Measured properties

- LaCrGe3 (P63/mmc, roughly, along c, at 2 K, from magnetisation extrapolated to zero field, on a single crystal): net moment (experimental) 1.25 μB per formula unit
- Fe4N (Pm-3m, give or take 0.36, at 10 K, from the saturation magnetisation, on a film): net moment (experimental) 9.2 μB per formula unit
- Sc3In (P63/mmc, extrapolated to 0 K, by magnetisation measurements): net moment (experimental) 0.135 μB per formula unit
- ScFe2 (P63/mmc, at 4 K, from magnetisation isotherms, on a powder): net moment (experimental) 2.32 μB per formula unit
- MnB (Pnma, at 10 K, by vibrating-sample magnetometry, on a single crystal): net moment (experimental) 1.84 μB per formula unit
- MnGaPt (P63/mmc, saturated by a field of about 0.5 T along c, from 2 to 50 K, by magnetometry, on a single crystal): net moment (experimental) 3.3 μB per formula unit
- Co2FeSi (Fm-3m, at 5 K, by SQUID magnetometry, on a polycrystal): net moment (experimental) 5.97 μB per formula unit
- LuFe2O4 (R-3m, a saturated moment, from the magnetisation): net moment (experimental) 2.9 μB per formula unit
- LaCrSb3 (Pbcm, roughly, in 5 T along the easy axis, at 2 K, by SQUID magnetometry, on a single crystal): net moment (experimental) 1.61 μB per formula unit
- U3Fe2Ge7 (Cmmm, at 2 K, by magnetisation measurements, on a single crystal): net moment (experimental) 3.3 μB per formula unit
- EuPt2 (Fd-3m, by magnetisation measurements, on a single crystal): net moment (experimental) 7 μB per formula unit
- YCo5 (P6/mmm, at 4 K, by SQUID magnetometry, on a single crystal): net moment (experimental) 8.41 μB per formula unit
- YTiO3 (Pnma, in a field of 7 T along the easy axis, at 5 K, by SQUID magnetometry, on a single crystal): net moment (experimental) 0.84 μB per formula unit